Laboratory data

compound	value (experimental) [%]
Bi (R-3m, (10-11) face, 113 K): Relaxation of the spacing between atomic layers 3 and 4 at the clean Bi (10-11) surface (rhombohedral (100), terminated by the short spacing), as a percentage of the bulk short spacing of 1.74 A; negative is a contraction; uncertainty 2.0 points	-8.6
LaS (Fm-3m, powder): Volume collapse of LaS at the pressure-induced rock-salt (B1) to CsCl-type (B2) transition at 27-28 GPa (positive means the volume decreases)	9.5
Ni2P (P-62m, powder): Greatest decrease in unit-cell volume of hexagonal (Ni1-xCox)2P relative to Ni2P, across the solid solution made at 800 °C, which extends to about x = 0.75 (positive means the cell shrinks)	2.3
Zr3Fe (Cmcm, polycrystal): Approximate share of the substituted Hf atoms that sit on the less numerous of Zr3Fe's two Zr sites (site 1, one third of all Zr positions); about 67% sit on the other, so Hf shows no site preference. From 181Hf/181Ta perturbed angular correlation, unchanged from room temperature to about 1100 K, in dilute (Zr1-xHfx)3Fe (samples with x = 0.0024 and 0.041; the source doesn't say which gave the figure)	33
Al2SiO5 (Pnnm): Decrease in the volume of andalusite's AlO5 trigonal bipyramid between 1 bar and 9.8 GPa of hydrostatic pressure (positive: smaller)	5
Cu (Fm-3m): Change of the second-to-third interlayer spacing at the Cu(110) surface, relative to the bulk spacing (positive is an expansion; uncertain by 2.5 percentage points)	0
GaAs (F-43m): Share of Br atoms on substitutional lattice sites (Ga and As sublattices not distinguished) in GaAs implanted with 3e13 Br per cm2 at 60 keV and then annealed, uncertainty 15 percentage points	80
Si (Fd-3m): Share of the one unpaired electron of dilute, neutral off-centre substitutional N in silicon that sits on the single Si neighbour along the <111> distortion axis, the one not bonded to N	73
MnCo2Si (Fm-3m, film, (110) face): Approximate decrease in saturation magnetisation (positive means lower in the thinner film) of (110)-textured Co2MnSi films on sapphire as the thickness falls from 400 nm to 110 nm; the authors attribute it to disorder from the lattice-mismatched substrate	25
Al2CuO4 (Fd-3m): Share of the Cu ions on octahedral sites (spinel inversion) with all the Al of CuAl2O4 replaced by Ga (x = 1), against 34% at x = 0	84
Ru (P63/mmc, powder, 300 K): Total relative increase of the c/a axial ratio of hcp Ru on compression from ambient pressure to 150 GPa at room temperature (positive = c/a rises towards the ideal value)	0.6
Na3YCl6 (P21/c, powder): Approximate volume change per formula unit when Na3YCl6 goes from the monoclinic P21/c (P21/n, cryolite) phase, 253.12 cubic angstroms, to the rhombohedral R-3 phase, 261.8 cubic angstroms; positive is expansion	3.4
SrTe (Fm-3m): Volume decrease of SrTe at the rocksalt (B1) to CsCl-type (B2, Pm-3m) transition at 12 GPa, (V_B1 - V_B2)/V_B1 with both volumes at the transition pressure; positive means the CsCl phase is denser	11.1
Ti (P63/mmc, polycrystal, 1166 K): Approximate decrease in the electrical resistivity of Ti on going from hcp to bcc at the 1166 K transition, positive meaning bcc is lower (hcp 161.8 uOhm cm at 1160 K, bcc 147.0 uOhm cm at 1180 K)	9
NbCo2 (Fd-3m, powder): Total vacancy concentration (vacancies per atom) in Nb-deficient C15 NbCo2 (31.3 at.% Nb) quenched from 1000 °C, taken as (X-ray density minus bulk density)/bulk density, so positive means vacancies; zero within the accuracy of about 0.08%, so the Nb deficit is taken up by Co antisite atoms and not by Nb vacancies	0.02
LuPO4 (I41/amd): Approximate reduction in volume when zircon-type LuPO4 transforms to the scheelite structure at 19 GPa (positive means the scheelite phase is smaller)	10
CuPd (Pm-3m, powder): Approximate increase (positive = expansion) of the cubic lattice parameter of Cu-rich CsCl-type PdCu as Au rises from 0 to 10 at.%, with Au replacing Cu at a fixed Pd content near 40 at.% (Pd39Cu61 to Pd39Cu51Au10)	1.2
Se (P3221, powder): Amount by which the density of metastable monoclinic selenium (Se-II-like cell, six atoms, C2/m model) exceeds that of trigonal selenium, both at 10.4 GPa and room temperature; positive means the monoclinic phase is denser	3.6
NaBH4 (P42/nmc, powder, 192.2 K): Volume increase of deuterated sodium borohydride (Na11BD4) on heating from the ordered tetragonal phase to the orientationally disordered cubic phase at 192.2 K (positive means the cubic phase is larger)	0.43
CuBr2 (C2/m, powder, 295 K): Contraction of the b axis (C2/m, along the chains) under hydrostatic pressure, from ambient pressure to 10.2 GPa at room temperature (positive means shorter)	2.5
CaF2 (Fm-3m): Shortening of the Mn-F nearest-neighbour distance relative to the host Ca-F distance in CaF2 doped with 0.1-2.5 mol% Mn (positive means Mn-F is shorter; uncertainty 0.4 percentage points)	3.9
TiAl (P4/mmm, polycrystal): Approximate share of the Cr atoms that sit on Ti sites (the rest on Al sites) in the gamma phase of splat-quenched Ti50Al48Cr2 (2 at.% Cr), about twice the share after furnace cooling	30
TiB2 (P6/mmm, film): Decrease in the measured unit cell volume of stoichiometric (Ti,Al)B2 coatings when Al replacing Ti rises from 4 to 28 at.% of all atoms (Ti0.29Al0.04B0.67 to Ti0.05Al0.28B0.67, about 12% to 85% of metal sites); a positive number means the cell shrinks	0.8
BaSe (Fm-3m, powder): Volume decrease of BaSe at its pressure-induced transition from rock salt (B1) to CsCl (B2) at 60 kbar, in percent (positive means the volume shrinks)	13.9
CrSi2 (P6222, polycrystal): Fall in frequency of the Raman mode assigned to Cr vibration (from 9.24 to 9.20 THz) when 8% of the Cr in CrSi2 is replaced by Mo; positive means softening	0.4
BaSe (Fm-3m): Volume decrease of BaSe at the pressure-induced rock-salt (B1) to CsCl (B2) transition at 60 kbar (positive means the B2 phase is smaller)	13.9
GaN (P63mc, nanostructure): Relative change of the c lattice constant of GaN on heavy Mg doping (3.3% Mg by XPS), from 5.1915 A undoped to 5.1956 A; positive means expansion, which the authors attribute partly to interstitial-type defects	0.08
Sb (R-3m, 295 K): Approximate decrease in the room-temperature resistance of a rhombohedral antimony single crystal on compression to about 6 GPa in a diamond anvil cell with a solid pressure medium (quasi-hydrostatic; positive: resistance falls under pressure)	60
MnAlGe (P4/nmm): Relative change in the lattice constant a of tetragonal MnAlGe when 20% of the Mn is replaced by Cr, (Mn0.8Cr0.2)AlGe against MnAlGe (positive means expansion)	0.2
Al2SiO5 (Pnma): Approximate shortening of the longest Al-O bond (Al1-OD, 1.954 Å) of sillimanite's AlO6 octahedron between 1 bar and 7.66 GPa of hydrostatic pressure; positive means shorter	3.4
FeSe (Cmme, powder, 16 K): Contraction of the basal-plane lattice constants on compression to 7.5 GPa at 16 K (positive means shorter)	3.3
Si (Cmcm, powder): Amount by which the zero-pressure bulk modulus of Cmcm silicon (open-framework Si24, 91 GPa) lies below that of diamond-cubic silicon (97.9 GPa); approximate, and positive means the diamond phase is stiffer	7